The band gap of LuB₁₂ is 0 eV, as it is metallic. Li₄SnS₄ exhibits a band gap of 3.54 eV. The band gap of LiInO₂ is 4.0 eV. The valence and conduction bands of LiGaSiS₄ are separated by 4.11 eV.